Q: What unit cell has been measured for C7H8BBrO3 (P-1, 296 K)?
A: 11.0 Å³ per atom.

Q: What unit cell has been measured for Be3Fe4Si3TeO12 (P-43n)?
A: a = 8.37 Å, 12.7 Å³ per atom.

Task: give the experimental result for BaPd5 (P6/mmm, powder).
Answer: unit cell a = 5.5 Å, c = 4.35 Å

Q: What unit cell has been measured for PNCl2 (Pnma, 120 K)?
A: a = 13.86 Å, b = 12.81 Å, c = 6.08 Å, 22.5 Å³ per atom.

Q: What unit cell has been measured for SrS2 (I4/mcm)?
A: a = 6.09 Å, c = 7.62 Å.

Q: What unit cell has been measured for Ta0.26Nb0.74VO5 (Pnma)?
A: a = 11.89 Å, b = 5.53 Å, c = 6.95 Å.

Task: give the experimental result for CsPrCdSe3 (Cmcm, 153 K).
Answer: unit cell a = 4.36 Å, b = 15.75 Å, c = 11.35 Å, 32.4 Å³ per atom

Task: give the experimental result for C10H7F2N2O (P-1, 291 K).
Answer: unit cell 9.5 Å³ per atom

Q: What unit cell has been measured for Cu2V2O7 (C2/c, beta, monoclinic)?
A: a = 7.69 Å, b = 8.03 Å, c = 10.11 Å.

Task: give the experimental result for Rb3NaBe2F8 (P-3m1).
Answer: unit cell a = 5.8 Å, c = 7.56 Å, 15.8 Å³ per atom

Q: What unit cell has been measured for Sc0.51Ta0.49N (Fm-3m, film)?
A: a = 4.39 Å.

Q: What unit cell has been measured for BaP2H9C3NO6 (P-1, 296 K)?
A: 9.7 Å³ per atom.

Task: give the experimental result for Na2ZnSe2 (Ibam, powder, 300 K).
Answer: unit cell c = 6.16 Å

Q: What unit cell has been measured for BiPPb4O8 (P-1)?
A: 16.6 Å³ per atom.

Q: What unit cell has been measured for C22F14 (C2/m)?
A: a = 8.96 Å, b = 7.67 Å, c = 13.26 Å.

Task: give the experimental result for Pr3Si2Cl3O7 (P21).
Answer: unit cell 15.7 Å³ per atom